For ZrNi2Ga, the bandgap is zero.

Ga2.5As1.5Se1.5 is a semiconductor. Its bandgap is around 1.6 eV.

ZnGa2Se4 possesses a bandgap of 2.2 eV.

Mn2Ga is a metal ($E_g$ = 0 eV).

The bandgap of Sr2GaO3CuS is around 2.43 eV.

AgGaO2 (β)'s bandgap is around 2.18 eV.